For ZrO2, Eg = 5.8 eV. The band gap of Zr5Re24 is 0 eV, as it is metallic. Another example is Zr2.86N3.52O0.48, with a band gap of 1.75 eV. ZrS2 has a wider band gap (1.68 eV) than Zr0.2Ti0.8S3 (1.19 eV). ZrRuSi has a band gap of 0 eV. It is a metal.